Laboratory data

- Li2SiS3 (Cmc21, 300 K): unit cell (experimental) a = 11.664 Å, b = 6.735 Å, c = 5.926 Å
- UNi2Ge2 (I4/mmm): unit cell (experimental) a = 4.106 Å, c = 9.464 Å, 15.96 Å³ per atom
- BaMg2Si2O7 (C2/c): unit cell (experimental) a = 7.246 Å, b = 12.714 Å, c = 13.748 Å
- BaSrTi2O6 (Pm-3m): unit cell (experimental) a = 3.952 Å